Experimental results

When Fe2.41Al0.35O4 (Fd-3m) is measured, the unit cell is a = 8.341 Å.

When DyFe2.3Al0.7 (P63/mmc) is measured, the unit cell is a = 5.177 Å, c = 16.584 Å.

When Mn2CrSbO6 (P21/c, 300 K) is measured, the unit cell is 10.63 Å³ per atom.

Researchers measured SrCaSn (Pnma) and found that its unit cell is a = 8.421 Å, b = 5.168 Å, c = 9.685 Å, 35.12 Å³ per atom.

Researchers measured Fe3PO4O3 (R3m, rhombohedral, non-centrosymmetric, hexagonal setting) and found that its unit cell is a = 7.998 Å, c = 6.854 Å.

Researchers measured Pr2BiO2 (I4/mmm, powder) and found that its unit cell is a = 4.014 Å.

When Ag2Mo2O7 (P-1) is measured, the unit cell is a = 6.095 Å, b = 7.501 Å, c = 7.681 Å.

Researchers measured LuInCu4 (F-43m, polycrystal) and found that its unit cell is a = 7.149 Å.

When Sb2PbO6 (P-31m) is measured, the unit cell is a = 5.295 Å, c = 5.372 Å, 14.49 Å³ per atom.

When TlCuSe2 (I-42d) is measured, the unit cell is a = 5.844 Å, c = 11.623 Å, 24.81 Å³ per atom.

When CsC2O4NH6S2 (P21/c) is measured, the unit cell is 13.01 Å³ per atom.

When ErBRh3 (Pm-3m) is measured, the unit cell is a = 4.154 Å, 14.34 Å³ per atom.

When LiMgSnPd (F-43m, powder) is measured, the unit cell is a = 6.412 Å.

When Cu (Fm-3m) is measured, the unit cell is a = 3.593 Å, 11.60 Å³ per atom.

When LiYS2 (R-3m) is measured, the unit cell is a = 3.898 Å, c = 18.56 Å.

When MgSO4 (Pnma) is measured, the unit cell is a = 8.575 Å, b = 6.699 Å, c = 4.742 Å, 11.35 Å³ per atom.